EuCu3Fe4O12
Bandgap: 0.12 eV

Fe(IO3)3
Bandgap: 2.1 eV

FeVO4
Bandgap: 2.1 eV

In2FeS3.6Se0.4
Bandgap: 1.33 eV